$E_g$(KPbBiSe3) = 0.58 eV. K3AgSn3Se8 is a semiconductor with a band gap of 1.8 eV.